Cu3NbS3.2Se0.8 is a semiconductor with a band gap of 2.43 eV. For CuTe2I, the band gap is about 1.2 eV. CuSnCrS4 has a 0.9 eV band gap. Cu2GeS1.8Se1.2 is a semiconductor. Its band gap is approximately 1.43 eV.